The valence and conduction bands of Bi2W2O9 are separated by approximately 3.0 eV.

The accepted value for the energy gap of DyV2BiO8 is 2.66 eV.

CuBi(WO4)2 is characterized by an energy gap of about 1.8 eV.

How wide is the energy gap in PbBi4Te7? It's 0.2 eV.

Consider Bi12SnO20, which has an energy gap of approximately 2.86 eV.

Bi3Sr has no energy gap: it is a metal.